CuCr2S4 is metallic, so its band gap is 0 eV. NbCu3Se4 has a band gap of 2.14 eV.